Band gap
- Ba₂B₅O₉Cl: 6.56 eV
- triniobium octachloride: 1.12 eV
- Cs2SnCl5.77Br0.23: 4.63 eV
- Gd₂CCl₂: 0.39 eV
- CsSnCl2.7Br0.3: 2.71 eV
- RhSeCl: 1.4 eV
- Sb₄Cl₂O₅: 3.4 eV
- Na₃Sn₂ClF₆: 3.88 eV
- InSb₂S₄Cl: 1.8 eV
- gadolinium sesquichloride (Gd₂Cl₃): 0.85 eV